LaIn₃
Band gap: 0 eV

LaF₃
Band gap: 9.7 eV

LaSi
Band gap: 0 eV

LaAgSb₂
Band gap: 0 eV

LaErS₃
Band gap: 1.6 eV

La₂Te₃
Band gap: 1.4 eV

LaZnAsO
Band gap: 1.5 eV

La₅Cu₆O₄S₇
Band gap: 2.0 eV

La₂NiO₄
Band gap: 4.0 eV

La(FeP)₂
Band gap: 0 eV